| Crystal | Bandgap (eV) |
|---|---|
| Li₂ZnSiS₄ | 3.9 |
| Al₂(FeSi)₃ | 0.18 |
| Al₄SiC₄ | 2.5 |
| CdSiAs₂ | 1.55 |